Bandgap
- MgYb₂S₄: 2.5 eV
- HgMg₂: 0 eV
- DyMn₂O₅: 1.78 eV
- Mn0.55Zn0.45GeN2: 2.6 eV
- CaMnBi₂: 0 eV
- EuMn₂P₂: 0.68 eV